Table 1. Energy gap of some solids
Material	E_g (eV)
Mg0.457Mn0.543SiN2	3.6
lutetium(III) nitride (LuN)	1.6